K₂Ag₂SnS₄ is a semiconductor. Its forbidden gap is 2.66 eV. It takes about 1.95 eV to lift an electron across the forbidden gap of Ag₆PS₅Br. AgTe's forbidden gap is about 0.73 eV. How wide is the forbidden gap in Ag₈SiSe₆? It's 0.97 eV. Silver monobromide has a wider forbidden gap (2.6 eV) than Ag₆Ge₁₀P₁₂ (0.76 eV).